Bandgap
- Zn₅CdSe₆: 2.43 eV
- ZnSe: 2.7 eV